The bandgap of AlNiU is 0 eV, as it is metallic.

PuAl2 is a metallic conductor, and has no bandgap.

What is the bandgap of CeCu3Al2? It has none, as it is a metal.

Al2Se3 is characterized by a bandgap of 3.1 eV.

With a bandgap of 0.94 eV, Al0.2Ga0.8Sb is a semiconductor.

CePd5Al2 is a metallic conductor, and has no bandgap.